cesium molybdenyl iodate
Band gap: 3.1 eV

lanthanum(III) molybdate
Band gap: 3.6 eV

lead bismuth niobate
Band gap: 2.88 eV

RbPbCO3F
Band gap: 4.1 eV

La(OH)SO4
Band gap: 5.18 eV

Mg2YVO6
Band gap: 2.9 eV